SrFeO3 (Pm-3m, powder): Approximate Fe fraction x in SrSn1-xFexOy at which rising Sn content turns the cubic perovskite orthorhombic (Pbnm), that is with about 70% of the Fe replaced by Sn; samples with 10 to 60% of the Fe replaced by Sn (x = 0.9 to 0.4) are simple cubic by measurement -> value 0.3 Fe fraction of the B sites